Gap
- GdMnO3: 1.2 eV
- MnPt: 0 eV
- KMnCuTe2: 0.95 eV
- MnGe: 0 eV
- MnNb3S6: 0 eV
- Co2MnGa: 0 eV